Table 3. Band gap of some solids
Material	E_g (eV)
Li0.6Ag0.4GaS2	3.4
Li2PdO3	2.29
Li0.016Ni0.984O	3.85
LiMgP0.83V0.17O4	3.9